The band gap is 0 eV for UPd2Si2, 0 eV for USbTe, 0 eV for UBe13, 0 eV for UPt4Au, 0 eV for URhSi and 0 eV for UCuSn.